The energy gap of GeS0.39Se0.61 (1.33 eV) is narrower than that of Li6PS5Cl (3.88 eV). Consider BaScCuS3, which has an energy gap of approximately 2.06 eV. What is the energy gap of Rb3Cu8S6? It has none, as it is a metal. La3Ge2S8I has an energy gap of 3.1 eV. EuS has a 1.65 eV energy gap. Consider Zn5In2S8, which has an energy gap of about 2.84 eV. What is the energy gap of MnS2? It is 2.0 eV. Consider Cu2Tl2SnS4, which has an energy gap of 1.4 eV. La5Ti2CuS5O7 is characterized by an energy gap of 1.9 eV.